| Compound | Eg (eV) |
|---|---|
| silver metaniobate (AgNbO3) | 2.8 |
| CsBa2Nb3O10 | 3.25 |
| niobium pentachloride (NbCl5) | 2.7 |
| Na0.5Bi2.5Nb2O9 | 3.46 |
| niobium tetratelluride | 0 |
| Pb3Nb2O8 | 2.72 |